Laboratory data

[measured] ReB2 (P63/mmc, powder): Fractional z coordinate of boron at (1/3, 2/3, z), with the metal at (1/3, 2/3, 1/4), when 48% of the Re in ReB2 is replaced by W; it is lower than the 0.54805 measured for undoped ReB2: value = 0.54403 fraction of c